HfRh3 has a bandgap of 0 eV. It is a metal.

RhTeCl has a 0.7 eV bandgap.

The bandgap in rhodium sesquisulfide (Rh2S3) amounts to 0.8 eV.

What is the bandgap of CeRhSn? It has none, as it is a metal.

The bandgap of elemental rhodium (Rh) is 0 eV, as it is metallic.

La2Rh3Ge5 is a metal ($E_g$ = 0 eV).

For Zr75Rh25, the bandgap is zero.

TiRh has a bandgap of 0 eV. It is a metal.

Rhodium diphosphide is a semiconductor whose bandgap is 1.0 eV.

What is the bandgap of dirhodium phosphide (Rh2P)? It has none, as it is a metal.